composition & method & value [fraction of c] \\
\hline
Nb2CS (P63/mmc, powder, 293 K): Fractional z coordinate of Nb (its height above the C/B plane, in units of c) with a nominal 20% of the C replaced by B, Nb2SB0.2C0.8; it rises from 0.09716 in boron-free Nb2SC & experiment & 0.09758 \\
ReB2 (P63/mmc, powder): Fractional z coordinate of boron at (1/3, 2/3, z), with the metal at (1/3, 2/3, 1/4), when 48% of the Re in ReB2 is replaced by W; it is lower than the 0.54805 measured for undoped ReB2 & experiment & 0.54403 \\
InPd5Se (P4/mmm, powder): Fractional height z of the Pd atoms on site 4i (0, 1/2, z) when all the In of Pd5InSe is replaced by Hg (Pd5HgSe, x = 1), with the Hg/In plane at z = 0 and Se at z = 1/2; it is higher than the 0.28111 quoted for Pd5InSe & experiment & 0.2891 \\